With a band gap of approximately 2.7 eV, Cd3PCl3 is a semiconductor.

What is the band gap of molybdenum diphosphide? It has none, as it is a metal.

The conduction band of aluminum monophosphide lies 2.45 eV above its valence band.

SnP2S6 is known to have a band gap of 2.3 eV.